For CuCrO2, the band gap is 3.2 eV. SrCr2As2 is metallic, so its band gap is 0 eV.